| Crystal | $E_g$ (eV) |
|---|---|
| PrRh2Si2 | 0 |
| PrMo6Se8 | 0 |
| Pr0.5Sr0.5MnO3 | 0.3 |
| PrRu4As12 | 0 |